For PtTl2, the band gap is zero.

For Pt3Th7, the band gap is zero.

It takes approximately 0.08 eV to lift an electron across the band gap of Ce3Pt3Sb4.

LaPt3P is a metal (E_g = 0 eV).

CePt3B has no band gap: it is a metal.

AlPtU has a band gap of 0 eV. It is a metal.

The band gap of MgPtSi is 0 eV, as it is metallic.

For PtSn4, the band gap is zero.

SmPt3Si is a metallic conductor, and has no band gap.

CePtAl3 is a metal (E_g = 0 eV).